What is the band gap of HfV₂Ga₄? It has none, as it is a metal.

For HfSe₂, Eg = 1.13 eV.

What is the band gap of HfRuP? It has none, as it is a metal.

HfRh is a metallic conductor, and has no band gap.

The band gap of HfS1.6Se0.4 is 1.73 eV.

What is the band gap of HfB₂? It has none, as it is a metal.